Values from experiment

By experiment, one obtains for ZrO (Fm-3m) a unit cell of a = 4.62 Å, 12.3 Å³ per atom.
Measurements on MgTi2O5 (Cmcm) yield a unit cell of a = 3.74 Å, b = 9.71 Å, c = 10.02 Å.
By experiment, one obtains for CaAg (Cmcm) a unit cell of a = 4.05 Å, b = 11.45 Å, c = 4.64 Å.
Measurements on NaInS2 (R-3m) yield a unit cell of a = 3.8 Å, c = 19.89 Å, 20.8 Å³ per atom.
Measurements on GeN3F7 (P4/mbm, 303 K) yield a unit cell of a = 8.22 Å, c = 5.94 Å, 18.2 Å³ per atom.
By experiment, one obtains for Sr2FeTaO6 (P21/c) a unit cell of b = 5.63 Å.
Measurements on MnSnH16C4Se3N4 (P21/c, 293 K) yield a unit cell of 11.4 Å³ per atom.
Measurements on CeZnPO (R-3m) yield a unit cell of a = 4.01 Å, c = 31.21 Å.
By experiment, one obtains for H6C5N2O2 (P21/c, 100 K) a unit cell of 10.0 Å³ per atom.
Measurements on BaNd2NiO5 (Immm) yield a unit cell of a = 3.83 Å, b = 5.93 Å, c = 11.65 Å, 14.7 Å³ per atom.
By experiment, one obtains for Eu (Im-3m, bcc, 300 K) a unit cell of a = 4.58 Å.
Measurements on C19H15N3O4 (P21/c, 293 K) yield a unit cell of b = 5.92 Å.
Measurements on NaLuS2 (R-3m, 293 K) yield a unit cell of a = 3.89 Å, c = 19.71 Å, 21.5 Å³ per atom.
Measurements on SbTePd (P213) yield a unit cell of a = 6.54 Å, 23.3 Å³ per atom.
Measurements on MgInGaO4 (R-3m) yield a unit cell of a = 3.3 Å, c = 25.8 Å.
By experiment, one obtains for Ba2Li3NbN4 (C2/c, 296 K) a unit cell of a = 11.3 Å, b = 5.67 Å, c = 11.35 Å.
Measurements on Co0.81Ni2.19V2O8 (Cmce, 20 K) yield a unit cell of a = 5.95 Å, b = 11.41 Å, c = 8.25 Å.
Measurements on Ba2PrSbO6 (Fm-3m, powder, 295 K) yield a unit cell of a = 8.6 Å.
By experiment, one obtains for SrNiO3 (P63/mmc, powder) a unit cell of a = 5.35 Å, c = 4.86 Å.
Measurements on MgP2H16C5Cl2O9 (P-1, 120 K) yield a unit cell of 10.3 Å³ per atom.
By experiment, one obtains for CrSb (P63/mmc, NiAs-type hexagonal) a unit cell of c = 5.46 Å.
Measurements on WO3 (P-1) yield a unit cell of a = 7.31 Å, b = 7.52 Å, c = 7.68 Å.
Measurements on RbAlAs2O7 (P-1) yield a unit cell of 13.8 Å³ per atom.
Measurements on SrZnF4 (I41/a) yield a unit cell of a = 5.45 Å, c = 11.66 Å, 14.4 Å³ per atom.
Measurements on Ba2PrCu3O7 (Pmmm) yield a unit cell of a = 3.86 Å, b = 3.92 Å, c = 11.7 Å, 13.6 Å³ per atom.
By experiment, one obtains for BH4C6ClO2 (C2/c, 120 K) a unit cell of 11.6 Å³ per atom.
By experiment, one obtains for CsPbI2Br (Pnma) a unit cell of a = 8.74 Å, b = 12.09 Å.
Measurements on C7HCrF2NO5 (P-1, 128 K) yield a unit cell of 14.0 Å³ per atom.
Measurements on CdPH8C6ClO3 (C2/c) yield a unit cell of 11.0 Å³ per atom.
By experiment, one obtains for Zr2SN2 (P-3m1, powder) a unit cell of a = 3.6 Å, c = 6.42 Å.
Measurements on Cs3Ru2Cl9 (P63/mmc) yield a unit cell of a = 7.22 Å, c = 17.56 Å, 28.3 Å³ per atom.
By experiment, one obtains for SiO2 (P42/mnm) a unit cell of a = 4.18 Å, c = 2.66 Å, 7.8 Å³ per atom.